| compound | unit cell, lab-measured |
|---|---|
| CaCe2CF2 (R3) | a = 7.12 Å, c = 84.1 Å, 34.2 Å³ per atom |
| CdGeP2 (I-42d) | a = 5.74 Å |
| P2O5 (Pnma, 233 K) | a = 9.19 Å, b = 4.89 Å, c = 7.16 Å, 11.5 Å³ per atom |
| ZrCuSiAs (P4/nmm) | a = 3.67 Å, c = 9.57 Å |
| NdMnO3 (Pnma, 323 K) | a = 5.67 Å, b = 7.6 Å, c = 5.41 Å, 11.7 Å³ per atom |
| C8H9ClN2 (P-1, 295 K) | 10.3 Å³ per atom |
| Sm6Co(GeS7)2 (P63, 296 K) | a = 9.97 Å, c = 5.74 Å |
| Li2MgPb (Fm-3m) | a = 6.82 Å |
| KSmS2 (R-3m, 293 K) | a = 4.12 Å, c = 21.89 Å, 26.8 Å³ per atom |
| VCo2Si (Fm-3m) | a = 5.66 Å |
| Rb2MnF5 (P4/mmm) | c = 4.14 Å |
| KLiSe (P4/nmm) | a = 4.52 Å, c = 7.24 Å, 24.6 Å³ per atom |
| Cs2Ti0.77Sn0.23Br6 (Fm-3m) | a = 10.76 Å |
| Ti0.95V0.05C0.5N0.5 (Fm-3m) | a = 4.28 Å |
| C21H12N8O (P-1, 200 K) | 10.7 Å³ per atom |
| Au0.87Co0.13 (Fm-3m, nanostructure) | a = 4.03 Å |
| Er2B2Cl2O5 (Pbam) | a = 10.05 Å, b = 14.9 Å, c = 5.25 Å, 17.9 Å³ per atom |
| ZnH8C2S2N6 (P21/c) | 11.3 Å³ per atom |
| La4Al5Br2 (Cmmm) | a = 16.11 Å, b = 17.21 Å, c = 4.33 Å, 27.3 Å³ per atom |
| Ba2FeWO6 (I4/mmm) | a = 5.74 Å, c = 8.11 Å, 13.4 Å³ per atom |
| TaTiNbN3 (Fm-3m) | a = 4.33 Å |
| C3H2CuN3O2 (C2, 298 K) | 11.8 Å³ per atom |
| K2Mn3P4H4O12 (R-3m, 293 K) | a = 5.45 Å, c = 35.43 Å, 12.1 Å³ per atom |
| YbMnGe (Pnma) | a = 7.27 Å, b = 4.3 Å, c = 8.01 Å, 20.8 Å³ per atom |